NbRu3 has a band gap of 0 eV. It is a metal.

LiNb0.75Ta0.25O3 is known to have a band gap of 4.1 eV.